BaCu₃GaS₄
Band gap: 2.2 eV

Y₄GaSbS₉
Band gap: 2.06 eV

Dy₃GaS₆
Band gap: 2.8 eV

(Al0.17Ga0.83)2O3
Band gap: 4.98 eV

CuGaSe0.75Te1.25
Band gap: 1.44 eV

mercury selenogallate (HgGa₂Se₄)
Band gap: 1.95 eV